Measured properties

compound, source, value [cm-1]
"MgB2 (P6/mmm): Approximate position of the sharp Raman peak of the (0001) MgB2/AlB2 superlattice with one Mg plane alternating with one Al plane (n = 1, ordered MgAlB4)", experimental, 941
"SiO2 (P3121): Frequency of the highest alloy-induced Si-O-Ge bridge Raman line in alpha-quartz with 93.3% of Si replaced by Ge, at room temperature. The line is absent from pure SiO2 and GeO2, and moves down slightly as Ge increases", experimental, 1024.5
"Mg2Si (Fm-3m, 295 K): Frequency of the Raman-active F2g phonon of Mg2Si with 0.67 at% Sb (taken to replace Si, not Mg) at room temperature, down from 258.7 cm-1 in the undoped crystal", experimental, 256.7
"MgCO3 (R-3c): Shift of the infrared-active carbonate asymmetric stretch (nu3, Eu) of magnesite between ambient pressure and a pressure of 6.2 GPa, not biaxial strain; positive means the frequency rises on compression", experimental, 20
"InSb (F-43m): TO phonon frequency (not a shift) of the main, InSb-like reststrahlen band in InSb with 5% of the Sb replaced by As; reported as similar to that of pure InSb", experimental, 185
"Mg2As2O7 (C2/m, powder): Frequency of the new infrared band that appears when P replaces As in Mg2As2O7, assigned to the symmetric P-O-As bridge stretch of mixed PAsO7 ions, with 20% of the As replaced by P (absent in both end members)", experimental, 660
GeBi4Te7 (P-3m1): Frequency of the middle of three observed Raman modes under a pressure of 1.2 GPa; it moves to higher wavenumber as pressure rises, experimental, 103
"GaP (F-43m): Approximate frequency to which the AlP-like TO and LO branches of Ga1-xAlxP converge as x goes to zero, i.e. the local mode of dilute Al in GaP", experimental, 440
"ZrN (Fm-3m): Frequency of the longitudinal acoustic band's Raman peak (phonon density-of-states maximum) under a pressure of 27 GPa, up from 232 cm-1 at 0.2 GPa", experimental, 250
"Al2O3 (C2/m): Photon energy of the lower line of the fluorescence doublet of dilute Cr3+ in theta-Al2O3 (2E excited level above the 4A2 ground state; an internal d-d transition, not a band gap)", experimental, 14575
"Bi2Te2Se (R-3m, 295 K): Room-temperature frequency of the highest Raman mode, A1g(2), with all Se replaced by S (x = 1, nominal Bi2Te2S). It is up from 144.5 cm-1 in unsubstituted Bi2Te2Se in the same work; the value is the frequency itself, not the shift", experimental, 148.5
"WS2 (P63/mmc, film, 1 layer): Wavenumber (not a shift) of the lower of two weak extra Raman peaks that appear in monolayer WS2 when Sn replaces W (about 8% of W sites after 10 min of doping); the host's own peaks show no apparent shift", experimental, 383